compound & method & value [muB] \\
\hline
Mn3Ge (P63/mmc, powder): Ordered moment per Mn atom at ambient pressure, extrapolated to 0 K, in the coplanar triangular antiferromagnet (zero-pressure reference of a hydrostatic pressure series) & experiment & 2.52 \\
Sm2MnNiO6 (P21/c, film, 5 K): Saturation moment per Sm2NiMnO6 formula unit at 5 K of a film with 5% Ni/Mn antisite disorder (Ni and Mn swapped; share of Ni-Ni neighbours by EXAFS, 50% being random); the best-ordered reference, falling to 3.43 muB at 19% and 0.34 muB at 47% & experiment & 4.96 \\